Table 5. Forbidden gap of some solids
Material	Eg (eV)
Ca₃Cu₂O₄Cl₂	1.4
holmium(III) oxide (Ho₂O₃)	5.3
barium orthoplumbate	1.7
Bi1.5Sb0.5YO4Cl	2.1